As0.41P0.59 exhibits a bandgap of 0.19 eV. RbPbPSe4 is a semiconductor with a bandgap of about 2.07 eV.